formula & method & value [A/GPa] \\
\hline
ZrH2 (I4/mmm, powder): Decrease of lattice constant a per GPa of hydrostatic pressure (-da/dP, positive means a shrinks), from a linear fit over about 1 to 34.9 GPa; a = 3.5215 A at ambient pressure. The source heads it 'linear compressibility' in 1/GPa, but it agrees with the source's own equation of state only as a slope in A/GPa & experiment & 0.00264 \\